Table 7. Bandgap of some solids
Material	Eg (eV)
Pb0.94Ge0.06Se	0.28
AgAlGeSe4	2.02
copper antimony diselenide	1.1
Rb4GeP4Se12	2.0